Band gap
- LaFS0.11Se0.89: 2.23 eV
- MgF2: 12.2 eV
- Cs2AgF4: 2.2 eV
- GaF3: 9.8 eV